Sn₃Se₅S is a semiconductor whose band gap is 1.41 eV. Pb₂P₂S₆ is a semiconductor. Its band gap is approximately 2.57 eV. CrSBr has a band gap of 1.5 eV. Cu₃AsS₄'s band gap is 1.24 eV.